Band-gap energy
- rhodium diselenide (RhSe₂): 0.6 eV
- SnS0.3Se0.7: 0.91 eV
- Rb₂Cd(SeO₃)₂: 4.75 eV
- Ba₂AsSbSe₅: 1.43 eV
- TlMo₆Se₈: 0 eV
- copper manganese tin selenide (Cu₂MnSnSe₄): 0.88 eV
- K₂EuGeSe₅: 1.84 eV
- K₂FeGe₃Se₈: 1.95 eV
- PbTe0.5Se0.35S0.15: 0.33 eV
- iridium diselenide (IrSe₂): 1.0 eV